Some typical values of the bandgap are 2.26 eV for Pb3.0SBr1.2I2.8 and 1.6 eV for Cs2PdBr6.